| Crystal | $E_g$ (eV) |
|---|---|
| CsCdDySe3 | 2.57 |
| Dy4Ti(SeO)4 | 0.31 |
| ZnDy2S4 | 3.1 |
| Bi0.6Dy0.4VO4 | 2.62 |